Some typical values of the band gap are 0.49 eV for hafnium nickel tin (HfNiSn) and 1.7 eV for KHfCuS₃.